The band gap of wolfram (W) is 0 eV, as it is metallic.

Ditungsten boride (W₂B) is a metal (E_g = 0 eV).

What is the band gap of W₅SiB₂? It has none, as it is a metal.

Tungsten carbide has a band gap of 0 eV. It is a metal.

OsW₂ is a metal, with no band gap.

Lithium ditungstate (Li₂W₂O₇) is a wide-gap material. Its band gap is around 4.03 eV.

Another example is CsTi0.5W1.5O6, with a band gap of 3.5 eV.

Strontium nickel tungstate is a wide-gap material with a band gap of around 3.17 eV.

It takes about 2.7 eV to lift an electron across the band gap of tungstic oxide (WO₃).

Silver tungsten oxide exhibits a band gap of around 3.21 eV.